Bi2Fe4O9's gap is about 2.1 eV. For FeGe2, the gap is zero. It takes 2.08 eV to lift an electron across the gap of Ca3Fe2Cl2O5. Lu0.5Sc0.5FeO3 is a semiconductor. Its gap is about 1.75 eV. Eg(Gd2FeSbO7) = 2.15 eV. FeP4 is characterized by a gap of 0.32 eV.